Some typical values of the band gap are 3.9 eV for K2ZnS2, 2.17 eV for K2Cu2ThS4, 2.2 eV for K3Sm(AsS4)2, 2.34 eV for Eu2MnGe2S6O, 0 eV for FeTa3S6 and 1.87 eV for Ag2PbSiS4.